HgIn2Se4 has a 1.45 eV gap. HfS0.51Se1.49 ($E_g$ = 1.35 eV) is a semiconductor. It takes 1.78 eV to lift an electron across the gap of CsInSn2Se6. Another example is Lu2EuSe4, with a gap of 1.7 eV. What is the gap of Cu3SbSe3? It is approximately 0.95 eV. The accepted value for the gap of GeSe is about 1.16 eV.